Laboratory data

| compound | band gap [eV], measured |
|---|---|
| CdAl2Se4 (I-4, transmittance and reflectance, 85 K) | 3.07 |